When Sr0.5Ba0.5Nb2O6 (P4bm, ceramic, tetragonal tungsten bronze, spectroscopic ellipsometry) is measured, the band gap is 3.3 eV. Researchers measured TiCoO3 (R-3, powder, UV-vis absorption) and found that its band gap is 2.4 eV. When HfO2 (P21/c, film, monoclinic, optical transmission spectroscopy) is measured, the band gap is 5.7 eV. When Cs2NaFeCl6 (Fm-3m, cubic ordered double perovskite, optical absorption, 90 K) is measured, the band gap is 2.5 eV. Researchers measured ZnSe (P63mc, at 15 K, by transmission spectroscopy, on a single crystal) and found that its band gap is 2.9 eV. Researchers measured BiI3 (R-3, film, transmittance) and found that its band gap is 1.7 eV. When CuIn0.88Ga0.12S2 (I-42d, film, photoreflectance, 20 K) is measured, the band gap is 1.7 eV. Researchers measured SrTi0.89Zr0.11O3 (Pm-3m, UV-visible absorption onset) and found that its band gap is 3.2 eV. When Pb0.4Ca0.3Sr0.3MoO4 (I41/a, diffuse reflectance) is measured, the band gap is 3.4 eV. When YVSe2O8 (Aem2, powder, UV-vis diffuse reflectance) is measured, the band gap is 2.7 eV. Researchers measured Ni0.91Fe0.09O (R-3m, film, optical transmittance) and found that its band gap is 3.7 eV. When LaSbSe2O (P4/nmm, powder, diffuse reflectance) is measured, the band gap is 1.0 eV. Researchers measured V2Cu3O8 (P-1, film, spectroscopic ellipsometry) and found that its band gap is 1.9 eV. When Ga0.68In0.32As0.35P0.65 (F-43m) is measured, the band gap is 1.6 eV. Researchers measured TeO3 (R-3c, reanalysis of a published diffuse reflectance spectrum) and found that its band gap is 3.1 eV. When K2CsSb (Fm-3m, film) is measured, the band gap is 1.2 eV.